Reported measurements

Measurements on ZrB2 (P6/mmm, polycrystal, 87.2% dense) yield a unit cell of a = 3.159 Å.
Measurements on C9H6ClNO2 (P-1, 293 K) yield a unit cell of 10.39 Å³ per atom.
By experiment, one obtains for H2C2NO (Pna21, 298 K) a unit cell of a = 10.474 Å, b = 11.676 Å, c = 3.674 Å, 9.36 Å³ per atom.
By experiment, one obtains for CaC2(SN)2 (C2/c) a unit cell of a = 9.617 Å, b = 6.424 Å, c = 7.872 Å.
By experiment, one obtains for Co0.5Zn0.5Fe2O4 (Fd-3m) a unit cell of a = 8.417 Å.
By experiment, one obtains for Cu3Se2 (P-421m) a unit cell of a = 6.402 Å, c = 4.279 Å.
Measurements on TiGaNi2 (Fm-3m) yield a unit cell of a = 5.88 Å, 12.71 Å³ per atom.
By experiment, one obtains for TbTiGe (P4/nmm) a unit cell of a = 4.039 Å, c = 7.635 Å, 20.76 Å³ per atom.
By experiment, one obtains for Th2NOSb (I4/mmm) a unit cell of a = 4.041 Å, c = 12.84 Å.
Measurements on Sc2Ni12P7 (P-6, 295 K) yield a unit cell of a = 9.074 Å, c = 3.592 Å, 12.20 Å³ per atom.
Measurements on Sr2NiWO6 (I4/m, powder, 300 K) yield a unit cell of a = 5.56 Å, c = 7.917 Å.
Measurements on La3GeI3 (I4132) yield a unit cell of a = 12.604 Å, 35.75 Å³ per atom.